Another example is PrCrO3, with a bandgap of 3.2 eV. How wide is the bandgap in Pr3WO6Cl3? It's 3.34 eV. PrScO3 has a 4.74 eV bandgap. PrO2 exhibits a bandgap of approximately 2.0 eV. For PrPt2B2C, the bandgap is zero. CsZnPrTe3 possesses a bandgap of about 2.12 eV.